Reported measurements

compound	value (experimental) [W/(m K)]
SiC (F-43m, 6-layer polytype, in the basal plane, 300 K): Thermal conductivity in the basal plane at 300 K of SiC in the hexagonal 6H polytype (P63mc) instead of zinc blende; the 6H crystal's own value, not a difference from the cubic one	390
SiC (F-43m, 4-layer polytype, along c, 300 K): Thermal conductivity along the c axis at 300 K of SiC in the hexagonal 4H polytype (P63mc) instead of zinc blende; the 4H crystal's own value, not a difference from the cubic one	345
BAs (F-43m, 300 K): approximate thermal conductivity at every pressure from 0 to 30 GPa, at room temperature: no change with pressure was seen	1000
CdSe (P63mc, nanostructure, 300 K): Thermal conductivity at 300 K of CdSe in the zinc blende phase instead of wurtzite: single-crystal nanowire 88 nm in diameter, along <110>, contact resistance removed, lowered by boundary scattering (bulk wurtzite is quoted as 9 W/(m K))	14.1
CdSe (P63mc, nanostructure, 300 K): Thermal conductivity at 300 K of CdSe in the zinc blende phase instead of wurtzite: single-crystal nanowire 41 nm in diameter, along <110>, contact resistance removed, lowered by boundary scattering (bulk wurtzite is quoted as 9 W/(m K))	10.6
Te2Mo (P63/mmc, along c, 300 K): Total cross-plane (c-axis) thermal conductivity at 300 K of bulk MoTe2 in the distorted-octahedral 1T' phase (monoclinic P21/m, not ideal 1T); lower than the 2.5 W/(m K) cross-plane value of the trigonal-prismatic 2H phase in the same study (uncertainty about 15%)	0.95
BAs (F-43m): Approximate level at which the thermal conductivity of high-purity BAs stays constant as pressure rises from 0 to 30 GPa (no change within about 15% uncertainty). The authors put these apparent values about 20% below the intrinsic ones, owing to the laser spot's size	1000
LiF (Fm-3m, 295 K): Thermal conductivity at room temperature under a pressure of 36 GPa (uncertainty 5.2 W/(m K)), risen from 12.8 W/(m K) at zero pressure in the same experiment	38.5